Al(FeB)₂ has no band gap: it is a metal.

VB is a metallic conductor, and has no band gap.